Band gap
- BaCeCuS₃: 1.8 eV
- CeNi₂Si₂: 0 eV
- CeTmS₃: 1.3 eV
- Ce₅Si₃: 0 eV